The band gap is 1.02 eV for Cs2TiI6, 2.05 eV for Cs3Bi2I6Br3, 1.49 eV for IrI3, 2.35 eV for Tl4PbI6, 3.0 eV for AgI (wurtzite), 6.1 eV for RbI, 2.13 eV for HgI2 (tetragonal), 6.1 eV for LiI, 1.7 eV for BiI3 and 0.38 eV for BiTeI.